The band gap is 0.1 eV for NaOsO3, 0 eV for Os2Lu, 0 eV for OsMo, 0 eV for B2OsSc, 1.4 eV for osmium disilicide and 0.34 eV for cobalt diphosphide.